Some typical values of the bandgap are 2.38 eV for Zn0.51Mn0.49Ga2Se4 and 1.75 eV for Mn2V2O7.